Measured properties

compound	value (lab-measured) [A]
In (I4/mmm, powder, 78 K): Lattice constant a of the face-centred tetragonal cell (√2 times the a of the body-centred I4/mmm cell) of indium with 12.002 at.% Pb, at 78 K	4.565
Cr (Im-3m, powder, 295 K): Cubic lattice constant of bcc Cr at room temperature and zero applied pressure, the reference point of a compression run to 131 GPa	2.886